formula, source, band gap [eV]
"Sn0.965Cu0.035O2 (P42/mnm, film, optical transmission)", measured, 3.5
"Bi2MoO6 (Pca21, powder, orthorhombic Aurivillius, UV-vis diffuse reflectance)", measured, 2.54
"RbSnAsS5 (P21/c, powder, diffuse reflectance)", measured, 2.07
"CdSb (Pbca, quoted from Ermanis and Miller (1961), 300 K)", measured, 0.45
"In0.535Ga0.465As (F-43m, zincblende random alloy, photoluminescence, 293 K)", measured, 0.73
"WO3 (P21/c, film, monoclinic gamma-WO3, diffuse reflectance UV-vis)", measured, 2.53
"Ga2O3 (C2/m, film, optical transmission)", measured, 4.39
"CuBi(PSe3)2 (P-31c, powder, diffuse reflectance, 295 K)", measured, 1.2